Band-gap energy
- BP: 2.0 eV
- BiB2O4(OH): 4.28 eV
- NbB: 0 eV
- Pb4(BO3)2SO4: 3.65 eV
- Ba2Cd(BO2)6: 4.59 eV
- Cr2B5: 0 eV
- BAs: 1.82 eV
- Bi(BO2)3: 4.55 eV
- Li2Pt3B: 0 eV
- Mo2NiB2: 0 eV